The bandgap of Sr2FeMoO6 is 0 eV, as it is metallic. FeTi is a metal, with no bandgap.